Table 6. Band gap of some solids
Material	$E_g$ (eV)
NiSc2	0
YbNi4As2	0
Ni3(PO4)2	4.74
CdCNi3	0
ErNi2B2C	0
YNi4B	0
NiNb2O6	2.2
DyNiSb	0.13
Ni2B	0
NpRh3	0